| Compound | Eg (eV) |
|---|---|
| Ba2Hf0.96Zr1.04S6 | 1.92 |
| Na2SrSnS4 | 3.12 |
| HfS2 | 1.96 |
| FeC2(SN)2 | 3.2 |